Consider Li2PtO3, which has a band gap of 2.3 eV.

How wide is the band gap in Ag2BiO3? It's approximately 1.25 eV.

For Gd2O3, $E_g$ = 5.3 eV.

YbVO4 possesses a band gap of 3.79 eV.